What is the band gap of niobium(III) nitride (NbN)? It has none, as it is a metal. Nb5Sb4 is metallic, so its band gap is 0 eV. The band gap of bismuth titanium niobate (Bi3TiNbO9) is 3.1 eV. The band gap of NbSn2 is 0 eV, as it is metallic.